The gap of barium titanium selenide (BaTiSe₃) is around 0.2 eV. La₃LuSe₆ is a semiconductor. Its gap is approximately 1.26 eV. CuGaSSe's gap is 2.08 eV. How wide is the gap in Cu2GeS0.6Se2.4? It's approximately 1.07 eV.